Lu2O2Bi is metallic, so its energy gap is 0 eV. Take the energy gap of NdHfO2N to be 3.4 eV. Another example is LaGdCuO4, with an energy gap of approximately 1.8 eV. ZnRh2O4 is a semiconductor whose energy gap is approximately 2.2 eV.